Table 2. Band gap of some solids
Material	Eg (eV)
Sr(ZnGe)2	0
GST (Ge2Sb2Te5)	0.5